Gap
- K2Cu2ThS4: 2.17 eV
- Pb2As2S5: 1.64 eV